compound	unit cell (lab-measured)
Cs2TeCl6 (Fm-3m, film)	a = 10.46 Å
Ti3Hg (Pm-3n)	a = 5.19 Å, 17.4 Å³ per atom
TmInNi4 (F-43m)	a = 6.99 Å, 14.3 Å³ per atom
AlFe (Pm-3m)	a = 2.91 Å, 12.3 Å³ per atom
LuN (Fm-3m)	a = 4.77 Å, 13.5 Å³ per atom
CaAl4Ir2 (P4/ncc, 295 K)	c = 7.79 Å
Er2CrS4 (Pca21, 293 K)	a = 12.49 Å, b = 7.49 Å, c = 12.46 Å, 20.8 Å³ per atom
Co2NbSn (Fm-3m)	a = 6.15 Å
Ag2Se (P212121, powder, 300 K)	a = 4.34 Å, b = 7.07 Å, c = 7.78 Å
KNaCuSi4O10 (P-1)	13.4 Å³ per atom
TmBPd3 (Pm-3m)	a = 4.11 Å, 13.9 Å³ per atom
Cd3Cu2P10 (F-43m)	a = 10.48 Å
Sm3OsO7 (Pna21)	a = 14.77 Å, b = 7.43 Å, c = 10.76 Å, 13.4 Å³ per atom
Eu2O2S (P-3m1, powder)	a = 3.87 Å
NiO (Fm-3m, ceramic, rock salt, 300 K)	a = 4.18 Å
MnH7C3NO6 (P63, 30 K)	a = 12.65 Å, c = 8.55 Å, 11.0 Å³ per atom